CeORuP is a metal, with no band gap.

Take the band gap of ZnCd3O4 to be 2.8 eV.